Cd (P63/mmc) by measurement -> positron lifetime 175 ps